Ag5Pb2O6 is a metal, with no bandgap.

Take the bandgap of Pb2P2S6 to be around 2.57 eV.

How wide is the bandgap in Pb2As2S5? It's around 1.64 eV.

The valence and conduction bands of ScNb(PbO3)2 are separated by approximately 3.2 eV.

The bandgap in PbS amounts to 0.41 eV.

For PbTe, the bandgap is around 0.31 eV.

How wide is the bandgap in PbSnF4? It's 3.5 eV.

Zn3Pb3TeV2O14 possesses a bandgap of 3.68 eV.

CsPb2Cl1.77Br3.23 possesses a bandgap of 3.91 eV.

For Cu2PbGeS4, E_g = 1.55 eV.